The valence and conduction bands of Tl2TeBr6 are separated by about 2.06 eV.

With a forbidden gap of 1.28 eV, HgTlS2 is a semiconductor.

Elemental thallium (Tl) has a forbidden gap of 0 eV. It is a metal.

Tl2Mn2O7 is characterized by a forbidden gap of 1.6 eV.

For Tl4CdI6, $E_g$ = 2.8 eV.

TlS2 is known to have a forbidden gap of 1.4 eV.